Laboratory data

Measurements on LaNi4.625Al0.375 (P6/mmm, 298.15 K) yield a formation enthalpy of -185.9 kJ/mol.
By experiment, one obtains for YbPb3 (Pm-3m, 298 K) a formation enthalpy of -152.4 kJ/mol.
Measurements on KO2 (I4/mmm, 298 K) yield a formation enthalpy of -285 kJ/mol.
By experiment, one obtains for LiCoO2 (R-3m, powder, 300 K) a formation enthalpy of -679.6 kJ/mol.
Measurements on ErGa3 (Pm-3m) yield a formation enthalpy of -206.4 kJ/mol.
By experiment, one obtains for Pd4S (P-421c, 298 K) a formation enthalpy of -68 kJ/mol.
By experiment, one obtains for Ag3Sb (Pmmn, powder) a formation enthalpy of -0.5199 kJ/mol.
By experiment, one obtains for YbSi (Cmcm, 298 K) a formation enthalpy of -102.2 kJ/mol.
Measurements on YbPb (P4/mmm, 298 K) yield a formation enthalpy of -116.9 kJ/mol.
Measurements on Mg6Pd (F-43m, Mg6Pd intermetallic) yield a formation enthalpy of -197.4 kJ/mol.
By experiment, one obtains for Al4C3 (R-3m, 298 K) a formation enthalpy of -207.3 kJ/mol.
Measurements on Ni3S2 (R32, 298 K) yield a formation enthalpy of -200 kJ/mol.
By experiment, one obtains for BaSeO4 (Pnma, 298.15 K) a formation enthalpy of -1144 kJ/mol.
Measurements on Tb2SO2 (P-3m1, powder) yield a formation enthalpy of -1763 kJ/mol.
By experiment, one obtains for SmPO4 (P21/c, powder, monazite, 298.15 K) a formation enthalpy of -1966 kJ/mol.
By experiment, one obtains for BiF3 (Pnma) a formation enthalpy of -899.6 kJ/mol.
Measurements on Nd2SO2 (P-3m1, powder) yield a formation enthalpy of -1734 kJ/mol.
By experiment, one obtains for TmClO (R-3m, powder, 298 K) a formation enthalpy of -994.6 kJ/mol.
Measurements on BaH2Br2O7 (C2/c) yield a formation enthalpy of -1050 kJ/mol.
Measurements on NiP2 (C2/c, powder) yield a formation enthalpy of -129 kJ/mol.
Measurements on Nb6.5Ni6.5 (R-3m) yield a formation enthalpy of -293.8 kJ/mol.
Measurements on NaBr (Fm-3m) yield a formation enthalpy of -361 kJ/mol.
Measurements on Mg2SiO4 (Imma, powder, 298 K) yield a formation enthalpy of -2147 kJ/mol.
By experiment, one obtains for VPt3 (I4/mmm) a formation enthalpy of -110 kJ/mol.
By experiment, one obtains for CdGa2O4 (Fd-3m, 298 K) a formation enthalpy of -1356 kJ/mol.
Measurements on Li16.42Si4 (Cmcm, 298 K) yield a formation enthalpy of -453.3 kJ/mol.
Measurements on Ag7AsS6 (P213, by electromotive force measurements) yield a formation enthalpy of -201 kJ/mol.
By experiment, one obtains for Mg0.9Pd1.1 (P4/mmm, 298 K) a formation enthalpy of -145.4 kJ/mol.
Measurements on Cs2Mo2O7 (P21/c, powder, alpha, monoclinic, 298.15 K) yield a formation enthalpy of -2302 kJ/mol.
Measurements on ZrMo2 (Fd-3m, powder) yield a formation enthalpy of -17.4 kJ/mol.
By experiment, one obtains for NaN3 (R-3m, at 298 K) a formation enthalpy of 21.3 kJ/mol.
Measurements on CuAsS (Pnma, at 298 K, by electromotive force measurements) yield a formation enthalpy of -64.3 kJ/mol.